Na2Nb4O11 has a bandgap of about 3.6 eV.

Sb4Cl2O5 possesses a bandgap of around 3.4 eV.

Ba2MgMoO6 is a semiconductor. Its bandgap is 2.7 eV.

Another example is BaV2SeO8, with a bandgap of about 2.13 eV.